Table 6. Bandgap of some solids
Material	Eg (eV)
La5As2S9Cl3	2.87
C16H24Br2Cl2CuN2	2.09
Cs2In2Cl6	3.0
CoGa2O4	3.55